The conduction band of Ba2DySbO6 lies 4.52 eV above its valence band.

NaSb3F10 is a wide-gap material with a forbidden gap of 5.0 eV.

Take the forbidden gap of chromium antimony trisulfide (CrSbS3) to be around 0.9 eV.

For SbSn, the forbidden gap is zero.

PbSbO2Br is characterized by a forbidden gap of about 2.67 eV.

The forbidden gap in Gd4GaSbS9 amounts to 2.41 eV.